Mo3Al2C is a metal (E_g = 0 eV).

For Mo6S8, the band gap is zero.

How wide is the band gap in La2MoO6? It's 3.65 eV.

Cadmium telluromolybdate (CdMoTeO6)'s band gap is 3.59 eV.

IrMo3 has a band gap of 0 eV. It is a metal.

Dibismuth trimolybdenum dodecaoxide (Bi2Mo3O12) possesses a band gap of 2.88 eV.

What is the band gap of Mo8Ga41? It has none, as it is a metal.

FeZnMo3O8 is a semiconductor with a band gap of 1.2 eV.

Mo3C2 is a metallic conductor, and has no band gap.

Lanthanum(III) molybdate (La2Mo3O12) is a wide-gap material whose band gap is 3.6 eV.